Table 9. Bandgap of some solids
Material	E_g (eV)
RuSi	0.26
URuGa	0
Ru2Zr	0
Ru2Ge3 (high-temperature)	0.34
RuBi3	0
RuSe2	0.9